The valence and conduction bands of Pb0.94Ge0.06Se are separated by 0.28 eV.

Another example is Cu2CdGeS1.6Se2.4, with a band gap of 1.61 eV.

K2FeGe3Se8 (Eg = 1.95 eV) is a semiconductor.

Consider SnS1.74Se0.26, which has a band gap of approximately 1.92 eV.